CH6BF4N3
Bandgap: 6.42 eV

CuN3
Bandgap: 4.17 eV